Bandgap
- Tc3Mo: 0 eV
- indium sesquitelluride (In2Te3): 1.0 eV
- lead(II) telluride: 0.31 eV
- Cd0.2595Hg0.7405Te: 0.16 eV
- Cd0.245Hg0.755Te: 0.14 eV
- copper indium telluride (CuInTe2): 0.95 eV